## SrO (Fm-3m, 1100 K): Sr-rich edge of the miscibility gap of rock-salt Ca1-xSrxO at 1100 K, as the Sr fraction x (so SrO dissolves up to 29 mol% CaO); it coexists with a Ca-rich phase of x = 0.24
Lab-measured results
value: 0.71 Sr mole fraction